V3B2 has a band gap of 0 eV. It is a metal.

V4O7 exhibits a band gap of 0.15 eV.

KV3O8 is a semiconductor whose band gap is 1.91 eV.

Another example is VS4, with a band gap of around 1.0 eV.